The conduction band of GeSnS3 lies 2.23 eV above its valence band.

The bandgap is 1.57 eV in BaCu2Ge0.3Sn0.7Se4, against 0.9 eV in CuSnCrS4.

The conduction band of Cs2SnI2Cl2 lies around 2.62 eV above its valence band.